For V3Ni, the energy gap is zero. V3B2 is a metal (E_g = 0 eV). VC is metallic, so its energy gap is 0 eV. For LaVO3, E_g = 1.1 eV. How wide is the energy gap in NaVO3? It's 3.1 eV. For V2AsC, the energy gap is zero. V3Sb2 is a metal (E_g = 0 eV). With an energy gap of 3.1 eV, LiVO3 is a wide-gap material. V3Sn is a metal (E_g = 0 eV). HoVO4 is characterized by an energy gap of 3.79 eV.